The band gap in IrSb2 amounts to 0.98 eV. SbTeI possesses a band gap of around 1.28 eV. Take the band gap of Pb5Sb8S17 to be 1.5 eV. Going from HoNiSb to HgSb4S8, the band gap rises from 0.15 eV to 1.68 eV. It takes 1.85 eV to lift an electron across the band gap of KHgSbSe3. EuZn2Sb2 has a band gap of 0.45 eV. What is the band gap of K6Sb12O18(SbS3)2? It is 2.25 eV. CeSb is a metal, with no band gap. SbNbO4 is known to have a band gap of 3.1 eV.